| Compound | Bandgap (eV) |
|---|---|
| KZn₂BO₃Cl₂ | 6.39 |
| Cu2ZnSnS1.84Se2.16 | 1.27 |
| ZnYb₂S₄ | 2.5 |
| AuZn₃ | 0 |
| Sr₂ZnCu₂(SO)₂ | 2.7 |
| Na₆ZnS₄ | 3.47 |